{"formula": "CoSiC4O4F3 (Cmce)", "source": "measured", "unit cell": "a = 8.224 Å, b = 11.418 Å, c = 18.591 Å, 16.79 Å³ per atom"}
{"formula": "CsErS2 (P63/mmc)", "source": "measured", "unit cell": "c = 16.001 Å"}
{"formula": "Nb(FeGe)6 (P6/mmm, powder)", "source": "measured", "unit cell": "a = 5.032 Å, c = 8.047 Å"}
{"formula": "HoAgGe (P-62m)", "source": "measured", "unit cell": "a = 7.086 Å, c = 4.186 Å, 20.23 Å³ per atom"}
{"formula": "C14H10NOS (P21/c, 123 K)", "source": "measured", "unit cell": "10.08 Å³ per atom"}
{"formula": "CePt2Sn2 (P4/nmm, polycrystal)", "source": "measured", "unit cell": "c = 10.385 Å"}
{"formula": "YbAl7Au3 (R-3c)", "source": "measured", "unit cell": "a = 8.027 Å, c = 21.111 Å, 17.85 Å³ per atom"}
{"formula": "Na4SiSe4 (Pnma, 294 K)", "source": "measured", "unit cell": "a = 14.182 Å, b = 9.208 Å, c = 7.122 Å, 25.83 Å³ per atom"}
{"formula": "CaLu2O4 (Pnma)", "source": "measured", "unit cell": "a = 9.731 Å, b = 3.304 Å, c = 11.573 Å, 13.29 Å³ per atom"}
{"formula": "C17H7F (P21/c, 100 K)", "source": "measured", "unit cell": "9.37 Å³ per atom"}
{"formula": "GdInCu2 (Fm-3m)", "source": "measured", "unit cell": "a = 6.641 Å, 18.31 Å³ per atom"}
{"formula": "Ti3SiC2 (P63/mmc)", "source": "measured", "unit cell": "a = 3.058 Å, c = 17.623 Å, 11.89 Å³ per atom"}
{"formula": "Rb2ThAs2O8 (P21/c, 293 K)", "source": "measured", "unit cell": "15.96 Å³ per atom"}
{"formula": "Gd4CdNi (F-43m, powder)", "source": "measured", "unit cell": "a = 13.617 Å"}
{"formula": "Cu3SbSe4 (I-42m, polycrystal, 97.8% dense)", "source": "measured", "unit cell": "a = 5.65 Å, c = 11.24 Å"}
{"formula": "PrNi2Ge2 (I4/mmm)", "source": "measured", "unit cell": "a = 4.13 Å, c = 9.83 Å, 16.77 Å³ per atom"}
{"formula": "Ni1.85Mg0.15GeO4 (Fd-3m)", "source": "measured", "unit cell": "a = 8.22 Å"}
{"formula": "ZnO (Fm-3m, powder, 10 K)", "source": "measured", "unit cell": "a = 4.266 Å"}
{"formula": "VB2 (P6/mmm, polycrystal)", "source": "measured", "unit cell": "a = 2.99 Å, c = 3.054 Å"}
{"formula": "Ta0.951W0.049 (Im-3m)", "source": "measured", "unit cell": "a = 3.3 Å"}
{"formula": "Cr1.8Mn0.2GaC (P63/mmc)", "source": "measured", "unit cell": "a = 2.894 Å, c = 12.609 Å"}
{"formula": "Hg3Bi2S2Cl8 (C2/m, 293 K)", "source": "measured", "unit cell": "26.40 Å³ per atom"}
{"formula": "Rb2LiAsO4 (Cmc21, powder)", "source": "measured", "unit cell": "b = 11.711 Å"}
{"formula": "YbRh1.68Ni0.32Si2 (I4/mmm, doped, tetragonal)", "source": "measured", "unit cell": "a = 3.99 Å, c = 9.826 Å"}
{"formula": "LaMn2Ge2 (I4/mmm, powder, ThCr2Si2-type tetragonal, 300 K)", "source": "measured", "unit cell": "a = 4.196 Å, c = 10.981 Å"}
{"formula": "RbUAgS3 (Cmcm, 153 K)", "source": "measured", "unit cell": "a = 4.082 Å, b = 14.473 Å, c = 10.465 Å, 25.76 Å³ per atom"}
{"formula": "GaCo (Pm-3m)", "source": "measured", "unit cell": "a = 2.878 Å, 11.92 Å³ per atom"}
{"formula": "CaP4H2O12 (P21/c)", "source": "measured", "unit cell": "12.79 Å³ per atom"}
{"formula": "Mn5Si3 (P63/mcm)", "source": "measured", "unit cell": "a = 6.91 Å, c = 4.814 Å, 12.44 Å³ per atom"}
{"formula": "EuIn4 (C2/m)", "source": "measured", "unit cell": "a = 11.928 Å, b = 5.099 Å, c = 9.865 Å"}
{"formula": "LuTiGe (P4/nmm, powder)", "source": "measured", "unit cell": "a = 3.973 Å, c = 7.423 Å"}
{"formula": "NaCa2Al2P2H5O11F4 (P21/m)", "source": "measured", "unit cell": "9.82 Å³ per atom"}